LiNb0.25Ta0.75O3
Bandgap: 4.18 eV

Ba3In2O5Cu2S1.5Se0.5
Bandgap: 1.65 eV

Co2O3
Bandgap: 1.8 eV

La2CrO6
Bandgap: 2.39 eV

Pb2Ge(SeO3)4
Bandgap: 4.1 eV

Bi12TiO20
Bandgap: 3.1 eV

Pb2TiOF(SeO3)2Cl
Bandgap: 3.34 eV

La2O2SO4
Bandgap: 5.3 eV

TbO2
Bandgap: 2.0 eV

ZrV2O7
Bandgap: 2.05 eV